Consider Pb₅(VO₄)₃Cl, which has a band gap of 2.99 eV. Ba₂ZnCu₂(SeO)₂ and Ti0.995Cu0.005O2 have band gaps of 2.22 and 3.17 eV, respectively. Bi₂O₃ (α) ($E_g$ = 2.85 eV) is a semiconductor. For Bi₁₂TiO₂₀, $E_g$ = 3.1 eV. For YFeO₃, the band gap is 2.6 eV.